LaSb2
Energy gap: 0 eV

Ca2Sb2O7
Energy gap: 4.02 eV

Sr(ZnSb)2
Energy gap: 0.27 eV

Mg3Sb1.2Bi0.8
Energy gap: 0.24 eV

SbSI
Energy gap: 1.84 eV

MnSb2Se4
Energy gap: 0.31 eV